How wide is the bandgap in V₂O₅? It's 2.24 eV.

The bandgap in DyVO₄ amounts to approximately 3.72 eV.

Ge(SeO₃)₂ has a 5.27 eV bandgap.

Sr0.5Rb0.5BiO3 is a metallic conductor, and has no bandgap.

VO₂ ($E_g$ = 0.65 eV) is a semiconductor.

Ti0.9688V0.0312O2 is a wide-gap material. Its bandgap is approximately 3.22 eV.